Energy gap
- BaPd(IO₃)₄: 1.97 eV
- Bi₃Re₃O₁₁: 0 eV
- Bi0.5Y0.5VO4: 2.7 eV
- tetravanadium heptoxide: 0.15 eV
- dilithium carbonate: 7.5 eV
- Ti0.9688V0.0312O2: 3.22 eV